Table 8. Band gap of some solids
Material	E_g (eV)
K2PdCl4	1.83
Gd2Cl3	0.85
KClO4	6.0
Bi2ClIO2	1.86